The gap is 2.2 eV for ZnRh2O4, 0 eV for YZn, 3.66 eV for Sr2ZnO2Cl2, 3.41 eV for NaLiZnS2, 0.45 eV for EuZn2Sb2 and 1.55 eV for Cd0.9432Zn0.0568Te.